Take the bandgap of RuGe to be about 0.15 eV.

For ruthenium ditelluride, the bandgap is about 0.25 eV.

The bandgap of RuW is 0 eV, as it is metallic.

AlRu has a bandgap of 0 eV. It is a metal.

ZrRuSi is a metallic conductor, and has no bandgap.

CeRu2Ge2 has no bandgap: it is a metal.

Take the bandgap of lithium ruthenate (Li2RuO3) to be 0.11 eV.

The bandgap of Pb2Ru2O6.5 is 0 eV, as it is metallic.

LaRu4As12 is a metal (Eg = 0 eV).

Cr3Ru is metallic, so its bandgap is 0 eV.